Nb₃Ir is a metallic conductor, and has no gap.

The gap in CeNbO₄ amounts to about 3.25 eV.

The gap in CrNbO₄ amounts to 2.39 eV.

NbAs₂ has no gap: it is a metal.